Ca3Ir4Sn13
Band gap: 0 eV

Ge7Ir3
Band gap: 0 eV

Sr2CeIrO6
Band gap: 0.3 eV

SrIr4In2Ge4
Band gap: 0.25 eV